What is the band gap of GaPt? It has none, as it is a metal. Ga0.938In0.062As0.059Sb0.941 has a band gap of 0.64 eV. The valence and conduction bands of NdGaO3 are separated by 3.8 eV. Eg(LiGaO2) = 5.6 eV. For Ga2Se1.2Te1.8, the band gap is around 1.3 eV. Dy4GaSbS9 has a 2.58 eV band gap.